Measured properties

## SiC (P63mc, 6-layer polytype, 29 K): rise of the indirect band gap of 6H-SiC per Mbar (100 GPa) of hydrostatic pressure, as the linear slope up to 5 GPa
Experimental results
value: 0.2 eV/Mbar